Experimental results

formula & method & unit cell \\
\hline
GaH2C2NCl3 (P21/c, 123 K) & experiment & 18.3 Å³ per atom \\
Mn3In0.91C (Pm-3m, 295 K) & experiment & a = 4 Å \\
Na3H(SO4)2 (P21/c) & experiment & a = 8.65 Å, b = 9.65 Å, c = 9.14 Å \\
SrHoCuSe3 (Pnma, powder) & experiment & b = 4.08 Å \\
C6H11O2N (P21/c, 173 K) & experiment & 8.2 Å³ per atom \\
C10H8N2O2S (P-1) & experiment & a = 4.56 Å, b = 7.05 Å, c = 15.48 Å \\
C12H24INaO6 (R-3, 293 K) & experiment & a = 10.83 Å, c = 12.47 Å, 9.6 Å³ per atom \\
NaEuP2H4CO7 (P21/c, 100 K) & experiment & 10.4 Å³ per atom \\
RbSmGeSe4 (P212121, 298 K) & experiment & a = 6.73 Å, b = 7.02 Å, c = 17.72 Å, 29.9 Å³ per atom \\
CsLa2CuSe4 (Cmcm, 153 K) & experiment & a = 4.31 Å, b = 14.96 Å, c = 14.8 Å \\
C11H8 (P-1, 173 K) & experiment & 9.8 Å³ per atom \\
Cu2CoSiS4 (I-42m, powder, 295 K) & experiment & a = 5.27 Å, c = 10.34 Å \\
Zn0.996Mo0.004O (P63mc, film) & experiment & a = 3.25 Å, c = 5.21 Å \\
LuHSe (P-6m2) & experiment & a = 3.75 Å \\
H9PtC4N3Cl2 (C2/c, 120 K) & experiment & 11.3 Å³ per atom \\
LaOFeAs (P4/nmm, powder, tetragonal ZrCuSiAs-type, 175 K) & experiment & a = 4.03 Å, c = 8.74 Å \\